For Hg3Bi2S2Cl8, E_g = 3.26 eV.

CuSe2Cl possesses a bandgap of approximately 1.45 eV.

Hg3Te2UCl6 has a wider bandgap (2.6 eV) than PbVO3Cl (2.25 eV).